Consider BaGa₂SiS₆, which has a forbidden gap of approximately 3.75 eV.

With a forbidden gap of around 0.33 eV, PbTe0.5Se0.35S0.15 is a narrow-gap material.

For KB₃P₂S₁₀, the forbidden gap is about 3.49 eV.

AgAsS₂ exhibits a forbidden gap of 2.08 eV.